For BaTi4O9, $E_g$ = 3.7 eV. With a bandgap of about 1.37 eV, Ba2As1.25Bi0.75Se5 is a semiconductor. Going from BaZrN2 to BaTa2V2O11, the bandgap rises from 1.97 eV to 2.36 eV. The accepted value for the bandgap of BaSrZnWO6 is approximately 3.5 eV. It takes around 1.77 eV to lift an electron across the bandgap of BaCdGeSe4.